| Compound | Band-gap energy (eV) |
|---|---|
| Pd₃Ag₂S | 0 |
| BS | 3.1 |
| B₂S₃ | 3.7 |
| Eu₂MnGe₂S₆O | 2.34 |